For Cu2Te, E_g = 1.04 eV.

ZrGeTe has a band gap of 0 eV. It is a metal.